HfNi₂Al is a metal (Eg = 0 eV).

Al₄SiC₄ is a semiconductor whose band gap is 2.5 eV.

With a band gap of approximately 0.35 eV, FeGa2.466Al0.534 is a narrow-gap material.

AuAl is metallic, so its band gap is 0 eV.

Mo₂Ti₂AlC₃ has a band gap of 0 eV. It is a metal.

Zr₄Al₃ is a metallic conductor, and has no band gap.

The band gap of ScAlAu₂ is 0 eV, as it is metallic.

Aluminum sulfide is a wide-gap material with a band gap of 4.1 eV.

CuAl0.5Ga0.5Se2 is a semiconductor. Its band gap is 2.21 eV.

What is the band gap of NpAl₂? It has none, as it is a metal.